Measured properties

Researchers measured Sr3HoRhO6 (R-3c, powder) and found that its unit cell is a = 9.759 Å, c = 11.316 Å.
When Li2HfTeO6 (R3, powder, 295 K) is measured, the unit cell is a = 5.162 Å, c = 13.782 Å.